Measured properties

| formula | value [eV], measured |
|---|---|
| BN (F-43m, powder, 86 K): Photon energy of the BN1 in-gap emission line of cubic BN, tentatively the zero-phonon line of a nitrogen interstitial; the authors favour instead reading it as a phonon replica of a 3.573 eV line possibly due to boron interstitials. An optical transition energy, not a level measured from a band edge | 3.293 |
| Ba5Nb4O15 (P-3m1, polycrystal, 80.6% dense): Activation energy of grain-interior ionic conduction in wet air (300-550 degC) with a nominal 1 mol% Zr substituted for Nb, in a ceramic sintered at 1450 degC; unchanged from the 0.54 eV of the undoped ceramic made the same way | 0.54 |
| GaCuS2 (I-42d, film): Photon energy of the Fe-induced sub-gap (intermediate-band) optical absorption in CuGa1-xFexS2 films at x = 0.1; the undoped film's direct gap is 2.43 eV | 1.49 |
| Si (Fd-3m): Arrhenius activation energy for diffusion of dilute Bi dopant atoms in silicon, measured between 1190 and 1394 degC (uncertainty 0.06 eV); a positive barrier to diffusion, not an energy of substitution | 3.85 |
| WS2 (R3m, film, 2 layers, 12 K): Energy of the lowest direct A-exciton resonance of a WS2 bilayer with 2H (AA') stacking instead of 3R (AB) stacking. An absolute energy, not a shift and not the indirect gap; the 3R-stacked bilayer in the same study has 2.082 or 2.079 eV, so going from 3R to 2H raises it by a few meV | 2.085 |
| SnS2 (P-3m1, powder): Photon energy of the edge of the new sub-band-gap absorption that appears when V replaces about 16% of the Sn in SnS2 (V:Sn:S = 0.155:0.83:2); approximate, and below the host's gap of about 2.2 eV | 1.6 |